Bi2Te2Se is a narrow-gap material whose bandgap is approximately 0.3 eV. Scandium(III) selenide is a semiconductor with a bandgap of 2.13 eV. Stannic selenide and ZnSc2Se4 have bandgaps of 1.0 and 1.35 eV, respectively. Take the bandgap of GaTe0.6Se0.4 to be 1.78 eV. LaMo6Se8 is a metal, with no bandgap. The conduction band of CuIn0.88Ga0.12Se2 lies around 1.02 eV above its valence band. AgMo6Se8 is metallic, so its bandgap is 0 eV. The bandgap of Tl0.8In0.8Sn0.2Se2 (1.79 eV) is narrower than that of Tl2In2SeS3 (2.19 eV).